Experiments find that Li2ZnCl4 (Pnma) has a unit cell of a = 12.776 Å, b = 7.418 Å, c = 6.111 Å, 20.68 Å³ per atom.

Experiment gives Sb2H4AuF16 (P-1) a unit cell of 12.93 Å³ per atom.